The band gap is 2.0 eV for copper(II) orthovanadate (Cu₃V₂O₈), 0.7 eV for vanadium triiodide (VI₃), 3.16 eV for Ti0.997V0.003O2, 2.97 eV for strontium pyrovanadate (Sr₂V₂O₇), 0.65 eV for vanadium dioxide and 2.59 eV for Bi₄MoWO₁₂.